Na0.35K0.65AsSe2 is known to have a bandgap of about 2.01 eV.

IrAs₂ exhibits a bandgap of around 1.0 eV.

What is the bandgap of MoIr? It has none, as it is a metal.

What is the bandgap of GeIrLa? It has none, as it is a metal.

Ti₃Ir has no bandgap: it is a metal.

Ir is a metal (E_g = 0 eV).